How wide is the band gap in Ba3In2Cu2Se2O5? It's 1.32 eV.

Consider Cu3LuS3, which has a band gap of 1.5 eV.

Another example is CuSe3Br, with a band gap of 2.0 eV.

$E_g$(Cu2PbGeS4) = 1.55 eV.

With a band gap of about 1.2 eV, RbHfCuSe3 is a semiconductor.

It takes 1.1 eV to lift an electron across the band gap of CuSbSe2.